What is the gap of V? It has none, as it is a metal.

For OsV₃, the gap is zero.

For Lu0.5Er0.5VO4, $E_g$ = 3.68 eV.

VN0.80 has a gap of 0 eV. It is a metal.

V₂PO₅ possesses a gap of around 0.48 eV.

The gap of Sr₂V₂Se₃O₁₃ is approximately 2.96 eV.